Cu2ZnSn0.3Ge0.7S4 possesses a gap of approximately 1.98 eV.

Eg(BiCuSeO) = 0.8 eV.

The gap is 3.08 eV in Ti0.99Cu0.01O2, against 1.2 eV in InCuSeS.